NaTaO3
Bandgap: 4.0 eV

Bi12O15Cl6
Bandgap: 2.54 eV

Sr2CoGe2S6O
Bandgap: 2.77 eV

CsVO3
Bandgap: 3.1 eV

Cu0.11Li0.89GaO2
Bandgap: 3.0 eV

HoNbO4
Bandgap: 4.93 eV

PrScO3
Bandgap: 4.74 eV

Ba5Nb4O15
Bandgap: 3.8 eV

Ag2CO3
Bandgap: 2.5 eV

PbBiO2Cl
Bandgap: 2.55 eV